Values from experiment

compound	unit cell (experimental)
ZrN0.935 (Fm-3m, 93.5% dense)	a = 4.58 Å
C11H12N2O5 (P1, 150 K)	9.6 Å³ per atom
CeIrGe3 (I4mm)	a = 4.41 Å, c = 10.03 Å
MgSiN2 (Pna21, powder, 293 K)	a = 5.28 Å, b = 6.46 Å, c = 4.99 Å
H18RuC5SN5Cl3O3 (P21, 100 K)	10.5 Å³ per atom
Na2LiAlH6 (Fm-3m, powder, cubic elpasolite)	a = 7.41 Å
Ba2Zn0.991O1.989Cu2Se2 (I4/mmm, 100 K)	a = 4.19 Å, c = 18.96 Å
AlH12N3F6 (Aea2)	a = 8.94 Å, b = 8.94 Å, c = 8.94 Å, 8.1 Å³ per atom
Be3Al2Si6O18 (P6/mcc)	a = 9.21 Å, c = 9.17 Å, 11.6 Å³ per atom
Ba3Sb2O (Pbam, 293 K)	a = 12.42 Å, b = 12.63 Å, c = 5.1 Å, 33.3 Å³ per atom
MgPbF6 (R-3)	a = 5.25 Å, c = 13.96 Å
SiPt (Pnma)	a = 5.58 Å
TmTiSi (P4/nmm, powder)	a = 3.99 Å
SmMg2Bi2 (P-3m1, powder, trigonal CaAl2Si2 type, 300 K)	a = 4.77 Å, c = 7.84 Å
C30H15IN9 (P1, 298 K)	12.4 Å³ per atom
CsB10H13C (P21/c, 293 K)	10.3 Å³ per atom